Another example is BaCu₂S₂, with a band gap of 2.3 eV.

Barium tetratitanate (BaTi₄O₉) is a wide-gap material whose band gap is approximately 3.7 eV.

Ba₃Sc₂Cu₂Se₂O₅ is known to have a band gap of about 3.09 eV.

BaZnBO₃F is known to have a band gap of 5.56 eV.

Barium metal is a metal ($E_g$ = 0 eV).

The accepted value for the band gap of LiBa₂InS₄ is about 3.05 eV.

CsBa₂GeS₄Cl is known to have a band gap of 3.33 eV.

With a band gap of 0.62 eV, Ba₃SiO is a semiconductor.

How wide is the band gap in Ba0.42Sr0.58Si2? It's 1.17 eV.

Consider BaPd(IO₃)₄, which has a band gap of 1.97 eV.